For RuAsS, the bandgap is 1.2 eV. CrFeAs is a metal, with no bandgap.